Ni(HO)₂ is a wide-gap material. Its band gap is 3.5 eV. For Sr₂FeNbO₆, the band gap is 2.06 eV. Lu0.5Tb0.5VO4 is a semiconductor with a band gap of 3.0 eV. FeVO₄ has a band gap of around 2.1 eV.